Values from experiment

[lab-measured] MnTi2O4 (P41, ceramic, tetragonal distorted spinel): magnetic order = ferrimagnetic
[lab-measured] La0.9Pb0.1Fe0.9Ti0.1O3 (Pnma, orthorhombic perovskite, 2 K): magnetic order = antiferromagnetic
[lab-measured] Ga5RhU (P4/mmm, from the magnetic susceptibility): magnetic order = none
[lab-measured] PuI3 (Cmcm, at 2.7 K, by magnetic susceptibility): magnetic order = ferromagnetic
[lab-measured] YbNi4P2 (P42/mnm, of the Yb moments, down to 0.02 K, by ac susceptibility, on a polycrystal, for Yb): magnetic order = ferromagnetic
[lab-measured] LaNiO2 (P4/mmm, though G-type and stripe-type order aren't wholly excluded, down to 0.24 K, by nuclear magnetic resonance, on a powder): magnetic order = none
[lab-measured] F5MnRb2 (P4/mmm, by neutron diffraction, on a powder, at low temperature): magnetic order = antiferromagnetic
[lab-measured] CaMnSi (P4/nmm, by neutron diffraction): magnetic order = antiferromagnetic
[lab-measured] YbAl2Ge2 (P-3m1, a Pauli paramagnet, from the magnetic susceptibility): magnetic order = none
[lab-measured] Co2MnGe (Fm-3m, L21 Heusler, 5 K): magnetic order = ferromagnetic
[lab-measured] Mn3(SeO3)3H2O (P-1, powder, triclinic selenite hydrate, 2 K): magnetic order = antiferromagnetic
[lab-measured] CoIn3 (P42/mnm, by magnetic susceptibility, on a polycrystal): magnetic order = none